TaC (Fm-3m) by measurement -> Vickers hardness 17 GPa
YRh3B0.25C0.75 (Pm-3m) by measurement -> Vickers hardness 4.9 GPa
Mn7SiO12 (I41/acd, load 0.98 N) by measurement -> Vickers hardness 11 GPa
NiS (R3m) by measurement -> Vickers hardness 1.8 GPa